compound & method & unit cell \\
\hline
CaBi2 (Cmcm, powder, ZrSi2-type orthorhombic, 273 K) & experiment & b = 17.095 Å \\
Ho10In20Ni9 (P4/nmm) & experiment & a = 13.286 Å, c = 9.083 Å, 20.56 Å³ per atom \\
RhSn4 (P3121, 300 K) & experiment & a = 6.784 Å, c = 8.616 Å \\
AgSbO3 (C2/c, powder, 298 K) & experiment & a = 8.457 Å, b = 9.875 Å, c = 8.929 Å \\
Tl2TeBr6 (P4/mnc, powder) & experiment & a = 7.468 Å \\
Hf0.981Y0.019O2 (P21/c) & experiment & a = 5.121 Å, b = 5.174 Å, c = 5.294 Å \\
BaAu5 (P6/mmm) & experiment & a = 5.69 Å, c = 4.542 Å, 21.23 Å³ per atom \\
Te3W2Se4Cl8O2 (Cc) & experiment & 25.97 Å³ per atom \\
Zr2Mn3Ni (P63/mmc) & experiment & a = 5.001 Å, c = 8.17 Å \\
TmTl3 (Pm-3m) & experiment & a = 4.655 Å, 25.22 Å³ per atom \\
Mn3InN (Pm-3m, 295 K) & experiment & a = 4.029 Å \\
La2Cd17 (P63/mmc) & experiment & a = 10.042 Å, c = 9.925 Å, 22.81 Å³ per atom \\
NiH12C6Br2N4O2 (P21/c, 223 K) & experiment & 11.40 Å³ per atom \\
BaNa2MgP2O8 (P-3) & experiment & a = 5.304 Å, c = 6.992 Å, 12.17 Å³ per atom \\
CH2N4 (P1, 293 K) & experiment & a = 3.725 Å, b = 4.773 Å, c = 4.936 Å \\
Ti2Ni (Fd-3m) & experiment & a = 11.278 Å, 14.94 Å³ per atom \\
Rb2Se (Fm-3m) & experiment & a = 8.019 Å, 42.97 Å³ per atom \\
Yb2Te4SO14 (P-1, 100 K) & experiment & 13.84 Å³ per atom \\
KHC3O2 (P21/c, 293 K) & experiment & 12.80 Å³ per atom \\
Tl5Cu14Se10 (C2/m, 293 K) & experiment & 20.10 Å³ per atom \\
ReSi2 (I4/mmm) & experiment & a = 3.136 Å, c = 7.677 Å, 12.58 Å³ per atom \\
CoI2 (P-3m1) & experiment & a = 3.96 Å \\
Si2Mo (I4/mmm) & experiment & a = 3.2 Å, c = 7.861 Å, 13.42 Å³ per atom \\
CuHOF (P21/c) & experiment & 9.87 Å³ per atom \\
Ba2Re6S11 (R-3c) & experiment & a = 9.157 Å, c = 32.081 Å, 20.44 Å³ per atom \\
C10H9BrO3 (P21, 173 K) & experiment & 10.93 Å³ per atom \\
CrSi (P213, cubic B20) & experiment & a = 4.629 Å \\
Pd3Sn (Pm-3m) & experiment & a = 3.976 Å \\
CeZn5 (P6/mmm) & experiment & a = 5.416 Å, c = 4.265 Å, 18.06 Å³ per atom \\
ThCuPO (P4/nmm) & experiment & a = 3.894 Å \\
Mn (P4132, powder) & experiment & a = 6.32 Å \\
BaSi (Cmcm) & experiment & a = 5.028 Å, b = 11.929 Å, c = 4.131 Å, 30.97 Å³ per atom \\